{"formula": "BaV3O8 (P21/m, from the magnetic susceptibility, on a polycrystal)", "source": "experimental", "Curie-Weiss temperature [K]": -26}
{"formula": "EuTe (Fm-3m, give or take 2, from a Curie-Weiss fit, on an insulating single crystal)", "source": "experimental", "Curie-Weiss temperature [K]": -1}
{"formula": "EuIn2As2 (P63/mmc, a mean over directions, from a Curie–Weiss fit to susceptibility, on a single crystal)", "source": "experimental", "Curie-Weiss temperature [K]": 18.6}
{"formula": "Ce3Pd20Si6 (Fm-3m, from the magnetic susceptibility, on a polycrystal)", "source": "experimental", "Curie-Weiss temperature [K]": -3}
{"formula": "InPtTm (P-62m, give or take 0.5, from the magnetic susceptibility, on a single crystal)", "source": "experimental", "Curie-Weiss temperature [K]": -2.5}
{"formula": "NdCo2Ge2 (I4/mmm, give or take 2.9, a mean over directions, from a Curie–Weiss fit, on a single crystal, for Nd)", "source": "experimental", "Curie-Weiss temperature [K]": -19}
{"formula": "GdRh3C (Pm-3m, from the magnetic susceptibility, on a polycrystal)", "source": "experimental", "Curie-Weiss temperature [K]": 3}
{"formula": "TmAgGe (P-62m, a mean over directions, from the magnetic susceptibility, on a single crystal)", "source": "experimental", "Curie-Weiss temperature [K]": -14.4}